[experimental] Ta3Sn (Pm-3n, polycrystal, 1173 K): Lower bound on the equilibrium solubility of Ti in A15 Ta3Sn at 1173 K: at least this much Ti dissolves in the phase (the limit itself was not fixed): value = 8.8 at.% Ti